The band gap is 0 eV for Nb₆Sn₅, 3.32 eV for Ti0.99Sn0.01O2, 1.86 eV for TlGaSn₂Se₆ and 0.91 eV for SnS0.3Se0.7.